Some typical values of the forbidden gap are 2.24 eV for Sr2FeGe2S6O, 2.07 eV for holmium ferrite, 2.91 eV for Ti0.9375V0.0625O2, 3.7 eV for yttrium vanadate, 1.7 eV for Cu2PbO2, 1.9 eV for Sm4Se3O4, 0.65 eV for Pu2TeO2, 2.6 eV for YbV2BiO8, 1.35 eV for holmium manganite and 0.26 eV for MnO2 (β).